When AsH17C6N2O5 (P-1, 120 K) is measured, the unit cell is 8.40 Å³ per atom.

When C5H4O2 (P-1, 298 K) is measured, the unit cell is 9.21 Å³ per atom.

When BeH2O2 (P212121) is measured, the unit cell is a = 4.53 Å, b = 4.621 Å, c = 7.048 Å, 7.38 Å³ per atom.

Researchers measured (Fe0.9Co0.1)3.3Ge (P63/mmc, hexagonal Mg3Cd-type) and found that its unit cell is a = 5.17 Å, c = 4.216 Å.

Researchers measured LaSbS2Br2 (P21/c) and found that its unit cell is 28.48 Å³ per atom.

When C2H8FN4O4P (Cc, 119.8 K) is measured, the unit cell is a = 6.657 Å, b = 6.995 Å, c = 16.288 Å.

Researchers measured NdPdSn (Pnma, polycrystal) and found that its unit cell is a = 7.424 Å, b = 4.665 Å.

When TiPt (Pmma, powder) is measured, the unit cell is c = 4.79 Å.

Researchers measured H3CO3 (P21/c, 100 K) and found that its unit cell is 8.73 Å³ per atom.

When SrFeH12C6N8O2 (C2/c, 150 K) is measured, the unit cell is 11.07 Å³ per atom.

Researchers measured NaBH4O4 (P21/c) and found that its unit cell is 8.88 Å³ per atom.

Researchers measured C2S3 (P21/c, 293 K) and found that its unit cell is 19.03 Å³ per atom.

Researchers measured Ta0.4Mo0.6B2 (P6/mmm) and found that its unit cell is a = 3.068 Å.

When CaGeO3 (Pnma, 295 K) is measured, the unit cell is a = 5.27 Å, b = 7.447 Å, c = 5.261 Å.

Researchers measured C11H6N2OS3 (P1, 295 K) and found that its unit cell is 12.51 Å³ per atom.

Researchers measured Y2Si2O7 (C2/m, 100 K) and found that its unit cell is 12.91 Å³ per atom.

Researchers measured CsEuF3 (Pm-3m) and found that its unit cell is a = 4.78 Å.

When Ta0.335Nb0.335Hf0.11Zr0.11Ti0.11 (Im-3m, bcc solid solution) is measured, the unit cell is a = 3.34 Å.

Researchers measured HfCo2Sn (Fm-3m, polycrystal) and found that its unit cell is a = 6.221 Å.

Researchers measured Cu2.01Zn1.03Sn0.98Se4 (I-4) and found that its unit cell is a = 5.698 Å, c = 11.349 Å.

When CaCd2P2 (P-3m1) is measured, the unit cell is a = 4.277 Å, c = 7.031 Å, 22.28 Å³ per atom.